What is the energy gap of Pa? It has none, as it is a metal.

GaPO4 is an insulator whose energy gap is 7.1 eV.

For Cs3AuP2Se8, the energy gap is about 2.24 eV.

YFe4P12 is a metal, with no energy gap.

The energy gap in CoP3 amounts to 0.43 eV.

AgBi(PSe3)2 possesses an energy gap of approximately 1.4 eV.